BaTeO₃ (P21/m) possesses a gap of about 3.7 eV.

It takes approximately 3.8 eV to lift an electron across the gap of tellurium(IV) oxide (TeO₂).

For CuTe₂I, the gap is 1.2 eV.

With a gap of 0.96 eV, silver indium telluride (AgInTe₂) is a semiconductor.